Energy gap
- ErMn6Sn6: 0 eV
- Bi2Mo3O12: 2.88 eV
- YbMo6Se8: 0 eV
- MoTe2: 1.0 eV
- Gd2MoO6: 3.28 eV
- MoVC: 0 eV